Band gap
- Li2MnSn3S8: 1.28 eV
- Nb5GaSn2: 0 eV
- Sn3Se5S: 1.41 eV
- SnI2: 2.4 eV
- UCoSn: 0 eV
- Tl2Sn(AsS3)2: 1.68 eV
- K2Sn2S8: 2.16 eV
- SnSe: 0.9 eV
- Na2SnO3: 4.2 eV
- SnWO4 (α): 1.7 eV